SnS1.74Se0.26 is a semiconductor whose forbidden gap is 1.92 eV. The forbidden gap is 3.81 eV in strontium selenide, against 1.35 eV in Hf2Se3S. Ruthenium diselenide is a semiconductor whose forbidden gap is around 0.9 eV.